Another example is Hg(CNO)₂, with a band gap of about 4.4 eV. What is the band gap of V₆C₅? It has none, as it is a metal. It takes around 2.64 eV to lift an electron across the band gap of EuC₄O₄. Zr₂SeC is metallic, so its band gap is 0 eV. For CF0.5, E_g = 2.2 eV. TmNi₂B₂C is metallic, so its band gap is 0 eV.